Values from experiment

[experimental] InSe (R3m, Hall, 295 K): Factor by which the room-temperature electron Hall mobility of Sn-doped InSe falls as quasi-hydrostatic pressure is raised beyond 12 kbar (towards about 40 kbar), after rising up to 12 kbar; lower end of the reported range of 3 to 5. The authors ascribe the fall to trapping of bulk electrons by a deep donor level, and Si-doped samples show no such strong fall: value = 3 times lower